Gap
- In2O3: 2.8 eV
- NaVO3: 3.1 eV
- CuAl0.75Ga0.25O2: 3.17 eV
- Zn0.51Ga0.49N0.49O0.51: 2.65 eV
- BiSbYO4Cl: 2.35 eV
- FeZnMo3O8: 1.2 eV